In4S5
Forbidden gap: 0.9 eV

Ga1.2In0.8O3
Forbidden gap: 3.82 eV